| Material | $E_g$ (eV) |
|---|---|
| NaSn0.5Fe0.5S2 | 1.5 |
| BaFe₄As₁₂ | 0 |
| HoFeO₃ | 2.07 |
| FeP₂ | 0.37 |
| Bi₂FeCrO₆ | 1.5 |
| In₂FeS₄ | 1.38 |